Consider CsF, which has a band gap of about 9.9 eV. TaO2F is a wide-gap material. Its band gap is 4.1 eV. What is the band gap of RbBe2BO3F2? It is about 8.18 eV. $E_g$(KSrCO3F) = 6.36 eV. The band gap is 12.0 eV in CaF2, against 3.34 eV in Pb2TiOF(SeO3)2Cl.